- SbSeI (Pnma, Pnam setting): Spacing of the (040) planes in the Pnam setting (a quarter of the longest axis, c in Pnma) when 25% of the Se in SbSeI is replaced with S; down from 2.606 A in pure SbSeI in the same study: value (experimental) 2.586 A